Reported measurements

formula, source, value [eV]
"TiO2 (I41/amd, powder): Optical band gap of oxygen-rich anatase calcined at 600 °C, down from 3.15 eV in the control; the authors attribute the narrowing to interstitial oxygen, whose amount was not determined", measured, 3
"BeO (P63mc): Photon energy of the optical absorption band that the neutral oxygen vacancy (F centre, two trapped electrons) adds inside the band gap of BeO; approximate centre of a band split by the crystal field into two polarised singlet components", measured, 6.5
"TiSi2 (Cmcm, film): Apparent activation energy for forming C54 TiSi2 from the C49 phase in a film with 8 at.% Nb in the Ti; it falls continuously from 3.8 eV without Nb to this value (a kinetic barrier, not a transition enthalpy)", measured, 2.5
"Ba5Nb4O15 (P-3m1, polycrystal, 80.6% dense): Activation energy of grain-interior ionic conduction in wet air (300-550 degC) with a nominal 1 mol% Zr substituted for Nb, in a ceramic sintered at 1450 degC; unchanged from the 0.54 eV of the undoped ceramic made the same way", measured, 0.54
"Ga2NiS4 (P-3m1, nanostructure): Optical band gap (the gap itself, not a shift) from a Tauc plot of a DMF suspension of ultrasonically exfoliated NiGa2S4 flakes of mixed thickness, 12 to 80 nm (about 10 layers and more); the authors find it in accord with the bulk value", measured, 1.78
"InP (F-43m, nanostructure, 10 K): Band gap of InP in the wurtzite phase (A valence band to conduction band) at 10 K, wider than the 1.419 eV measured the same way for zinc blende InP", measured, 1.485
"Pb (Fm-3m, film, (111) face, 110 K): Largest change in work function, up or down in an even-odd oscillation, when one atomic layer is added to (111)-oriented Pb islands up to about 10 layers thick on Si(111); upper end of the reported 0.05-0.08 eV range", measured, 0.08
"Ga2O3 (C2/m): Approximate thermal activation energy of the resistivity of semi-insulating Ni-doped beta-Ga2O3, ascribed to the deep Ni acceptor level (0/-)", measured, 2
"Se (P3121): Photon energy of the lowest of four new excitation levels that As doping (1-150 ppm) introduces in trigonal Se; the levels lie close to the conduction band, span 1.61-1.82 eV and are assigned to one defect with substitutional threefold-coordinated As", measured, 1.61
"BeO (P63mc): Thermal depth of the electron trap made by Zn on a Be site in BeO (350 ppm Zn): activation energy for releasing the electron from the Zn+ centre, positive for a level below the conduction band", measured, 0.96
"CdTe (F-43m): Activation energy for dissolving phosphorus in CdTe, from the rise of its surface concentration with diffusion-anneal temperature over 870-1100 K (positive: solubility increases with temperature)", measured, 1.3
"LiZnP (F-43m, 77 K): Photon energy of the photoluminescence peak of LiZnP at 77 K that the authors assign to the transition from the phosphorus-vacancy donor level to the valence band (the same report gives a band gap of 2.12 eV at 95 K; vacancy concentration not given)", measured, 2.02
"BaSnO3 (Pm-3m, film): Activation energy of the K acceptor (K replacing Ba) in p-type BaSnO3: the energy to free a hole from one K dopant, positive meaning a level above the valence band top; an approximate experimental estimate (about 0.5 eV)", measured, 0.5
"NaH (Fm-3m): Activation energy of deuterium tracer diffusion in NaH (positive barrier), which the authors tentatively ascribe to neutral hydrogen vacancies; the overall activation energy of diffusion, not separated into vacancy formation and migration", measured, 1
"GaP (F-43m, film): Lowest direct (type I) transition energy, lying above the type II gap, of a GaAs/GaP (001) superlattice with unequal layers, 18.4 A of GaAs and 14.0 A of GaP per period, at low temperature", measured, 1.865
"SnO2 (P42/mnm, film): Optical (Tauc) band gap of a Br-doped SnO2 film with about 1-2% Br at its surface by XPS, 0.04 eV below the 3.50 eV of the undoped film", measured, 3.46
"In2O3 (R-3c, film, (0001) face, 300 K): Pinned Fermi level at the (0001) surface of corundum-type In2O3, as its height above the valence-band maximum (positive = above; +/-0.05 eV). It lies inside the conduction band, so electrons accumulate at the surface. This is not a work function", measured, 3.5
"ZrO2 (P21/c, powder): Binding energy of an electron hole to a dilute substitutional Cd2+ acceptor on the Zr site of monoclinic ZrO2 (positive = bound; energy to release the trapped hole, uncertainty 0.15 eV; trace Cd, 1e-8 to 1e-6 of the cations)", measured, 1.15